Experimental results

[measured] Cr (Im-3m, give or take 0.2, from 296 to 2,049 K, by positron annihilation): vacancy formation energy = 2 eV